## Fe (Im-3m, film): First-order cubic magnetocrystalline anisotropy constant K1 of bcc Fe with 10 wt% (3.3 at.%) Ta, lowered from 4.8e5 erg/cm3 in a pure Fe film of the same study (positive K1 means <100> easy axes)
Experimental results
value: 3.5 1e5 erg/cm3